Values from experiment

- PbO (P4/nmm, powder, tetragonal litharge to orthorhombic massicot, 298 K): PbO(litharge) -> PbO(massicot), difference of formation enthalpies at 298 K: value (experimental) 1648 J/mol